What is the forbidden gap of Sn2SbS1.8Se0.2I3? It is 1.6 eV.

The accepted value for the forbidden gap of Ga0.2In0.8Sb is 0.23 eV.

How wide is the forbidden gap in CuSbSe2? It's about 1.1 eV.

The forbidden gap of Ga0.878In0.122As0.113Sb0.887 is around 0.58 eV.